Barium fluoride bromide ($E_g$ = 8.3 eV) is an insulator.

Consider BaHfN2, which has a bandgap of 2.17 eV.